{"formula": "C10H6Cl2N2O4 (P-1, 150 K)", "source": "experimental", "unit cell": "a = 4.782 Å, b = 5.826 Å, c = 10.702 Å"}
{"formula": "C10H4NO3ReS3 (P-1, 298 K)", "source": "experimental", "unit cell": "13.62 Å³ per atom"}
{"formula": "Rb2SnCl6 (Fm-3m, nanostructure, 295 K)", "source": "experimental", "unit cell": "a = 10.122 Å"}
{"formula": "Bi5BrO7 (Cmce, 293 K)", "source": "experimental", "unit cell": "a = 16.087 Å, b = 5.296 Å, c = 23.022 Å, 18.86 Å³ per atom"}
{"formula": "C5H15B10O2I (P-1, 173 K)", "source": "experimental", "unit cell": "10.59 Å³ per atom"}
{"formula": "CuTi1.7Co0.3S4 (Fd-3m, 293 K)", "source": "experimental", "unit cell": "a = 9.935 Å"}
{"formula": "MoO2 (P42/mnm)", "source": "experimental", "unit cell": "a = 4.847 Å, c = 2.814 Å, 11.02 Å³ per atom"}
{"formula": "GaPO4 (C2221)", "source": "experimental", "unit cell": "a = 6.967 Å, b = 6.967 Å, c = 6.866 Å, 13.89 Å³ per atom"}